What is the band gap of NbPbS3? It has none, as it is a metal. How wide is the band gap in Pb2WO5 (C2/m)? It's 3.9 eV. Eg(Pb3Se2Br2) = 1.48 eV. For PbBiO2Cl, the band gap is 2.55 eV. Take the band gap of Pb5Sb8S17 to be around 1.5 eV. Lead monoselenide (PbSe) (Eg = 0.27 eV) is a narrow-gap material.